Some typical values of the band gap are 0 eV for CeNi2 and 1.3 eV for CeErS3.